Some typical values of the band gap are 0.17 eV for Mn(BiTe₂)₂, 0.95 eV for copper indium telluride (CuInTe₂), 0.9 eV for Tl₂Hg₃Te₄ and 1.2 eV for RuSb₂Te.